| Crystal | Band gap (eV) |
|---|---|
| ZnSc2S4 | 2.1 |
| cerium fluorosulfide (CeSF) | 2.08 |